| compound | Debye temperature [K], lab-measured |
|---|---|
| CuInSe2 (I-42d, polycrystal, elastic) | 244 |
| GeIr (Pnma, polycrystal, calorimetric) | 160 |
| Tl (P63/mmc) | 78 |
| Cu2.91Ag0.09SbSe4 (I-42m, 97.8% dense, elastic, 295 K) | 231 |
| ZnSe (F-43m, calorimetric) | 276 |
| CdSe (P63mc) | 182 |
| Ca0.25Sr0.75Pd3P (I41md, non-centrosymmetric tetragonal antiperovskite, calorimetric) | 242 |
| Nb3Al (Pm-3n, calorimetric) | 283 |
| O4RhSr2 (I41/acd, roughly, from the low-temperature heat capacity, on a single crystal) | 440 |
| Fe3Ga4 (C2/m, base-centred monoclinic, calorimetric) | 230 |
| UIr2 (Fd-3m, polycrystal, calorimetric) | 227 |
| FeSb2 (Pnnm, calorimetric) | 348 |
| YRe2SiC (Cmcm, polycrystal, calorimetric) | 347 |
| Li0.88Nb3O0.52N3.48 (P63/mcm, ceramic, hexagonal LiTa3N4-type, calorimetric) | 451 |
| LaRu4As12 (Im-3, polycrystal, calorimetric) | 355 |
| Mg3Bi2 (P-3m1, calorimetric) | 175 |